CeRh3B2 is metallic, so its energy gap is 0 eV.

CeAuSb2 is metallic, so its energy gap is 0 eV.

Mn2Au has no energy gap: it is a metal.

Ti3Au is a metallic conductor, and has no energy gap.